LuN is a semiconductor. Its bandgap is 1.6 eV. Ge10Ir4Lu5 is a metal ($E_g$ = 0 eV). Another example is LuFeO3, with a bandgap of approximately 2.06 eV. For LuBi, the bandgap is zero. Li2O possesses a bandgap of 8.0 eV. LiB3O5 has a bandgap of about 7.78 eV. The valence and conduction bands of Li4P2S6 are separated by about 3.74 eV. The bandgap in CsLi0.2W1.8O6 amounts to around 3.5 eV. LiF is known to have a bandgap of around 13.7 eV. The conduction band of Li4WO5 lies 4.0 eV above its valence band.